Table 7. Band gap of some solids
Material	Eg (eV)
CuInS0.8Se1.2	1.09
Cd₃In₂Te₆	1.16
Ga1.4In0.6O3	3.98
Ir₅Th	0
IrS₂	0.9
IrTi	0
Pr₃IrO₇	0.5
ZrIrSb	1.9
In₃Ir	0
Ir₂Y	0